MgO (Fm-3m, powder): Excess volume of mixing parameter W of rock-salt Mg1-xZnxO, with excess volume = W x(1-x), fitted for x up to 0.75. Positive means larger than the linear average of the end members; the uncertainty is 0.016 cm3/mol, so it is within two standard deviations of zero by measurement -> value 0.025 cm3/mol
TiN (Fm-3m, powder, 298 K): Molar volume (per mole of Ti) at 298 K of rock-salt Ti(C,N) with nearly all N replaced, C on 95.5% and N on 1.0% of the anion sites, up from 11.48 cm3/mol for nearly pure TiN by measurement -> value 12.19 cm3/mol
Pb (Fm-3m): Volume of solution of Zn in solid fcc Pb: partial molar volume of dilute Zn in Pb minus the molar volume of pure Zn metal (positive means Zn takes more room in Pb than in Zn metal), +/-0.3; the authors find it fits neither purely substitutional nor purely interstitial solution by measurement -> value 3.1 cm3/mol